Experiments find that Al2CuCl8 (P21/c) has a unit cell of 27.25 Å³ per atom.